| Material | Band gap (eV) |
|---|---|
| TbMn2O5 | 1.4 |
| Ni2MnGa | 0 |
| Mn5Ge3 | 0 |
| Yb(MnSb)2 | 0.4 |
| La2Mn2Se2O3 | 1.38 |
| La2MnNiO6 | 1.4 |